Table 1. Band gap of some solids
Material	E_g (eV)
Cs3Bi1.34Sb0.66Br9	2.49
CsVO₃	3.1
CsZnErSe₃	2.63
Cs₂BiAgCl₆	2.77